Li2Nd2Ti3O10 has a wider band gap (3.65 eV) than Y2GdSbO7 (2.44 eV).

Neodymium chromite (NdCrO3) exhibits a band gap of 3.1 eV.

SbNbO4 possesses a band gap of around 3.1 eV.